PbVO2(SeO3)F ($E_g$ = 2.69 eV) is a semiconductor. Sr0.25Pb1.75GeSe4 is a semiconductor whose band gap is approximately 1.45 eV.